Sb0.4Bi0.6SeI
Forbidden gap: 1.34 eV

bismuth iodide (BiI3)
Forbidden gap: 1.7 eV

tin(II) iodide
Forbidden gap: 2.4 eV

C18H42Bi2I9N3
Forbidden gap: 2.02 eV